| Compound | Bandgap (eV) |
|---|---|
| PdSbSe | 0 |
| Sb0.4Bi0.6SeI | 1.34 |
| Ag₅SbS₄ | 1.6 |
| InSb₂S₄Cl | 1.8 |
| Mg3Sb1.5Bi0.5 | 0.28 |
| FeSb₂Te | 0.27 |